The bandgap is 4.59 eV in Ba2Cd(BO2)6, against 3.1 eV in BS.

The conduction band of B4.3C lies approximately 2.09 eV above its valence band.

WB2 has a bandgap of 0 eV. It is a metal.